Band gap
- FePS: 0.25 eV
- FeNbO4: 2.05 eV
- GeFe2O4: 2.3 eV
- Fe2SiS4: 1.54 eV
- EuFe2P2: 0 eV
- YbFe4Sb12: 0 eV
- Fe2SiSe4: 0.66 eV
- PtFe: 0 eV
- Tm(FeGe)2: 0 eV
- YFe2SiC: 0 eV